CaIrSi3 has no band gap: it is a metal. The band gap of SmPt2Si2 is 0 eV, as it is metallic. Ce2SiS5 is characterized by a band gap of 2.34 eV. Gadolinium oxyorthosilicate is known to have a band gap of about 5.95 eV. Consider Mn0.47Zn0.53SiN2, which has a band gap of approximately 3.8 eV. The accepted value for the band gap of Ce4Si3S12 is 2.38 eV.